Values from experiment

[measured] Rb2Cu3Ge5O14 (P-1, 300 K): unit cell = a = 6.238 Å, b = 7.175 Å, c = 7.873 Å
[measured] CuH12C5Br3N (C2/c, 296 K): unit cell = 11.66 Å³ per atom
[measured] Ba2LuPaO6 (Fm-3m, powder): unit cell = a = 8.666 Å
[measured] Ti0.4V0.4Nb0.4Ta0.4Zr0.4FeC (P63/mmc, 211 MAX phase, hexagonal): unit cell = a = 3.095 Å, c = 13.64 Å
[measured] HoAl3(BO3)4 (R32, 100 K): unit cell = a = 9.283 Å, c = 7.234 Å
[measured] PdS (P42/m): unit cell = a = 6.43 Å, c = 6.63 Å, 17.13 Å³ per atom
[measured] C7H8AuBrN2 (P-1, 100 K): unit cell = 11.68 Å³ per atom
[measured] Ca3N2 (R-3c): unit cell = a = 6.199 Å, c = 16.63 Å